| Crystal | Eg (eV) |
|---|---|
| Mg0.457Mn0.543SiN2 | 3.6 |
| LaHfO2N | 3.35 |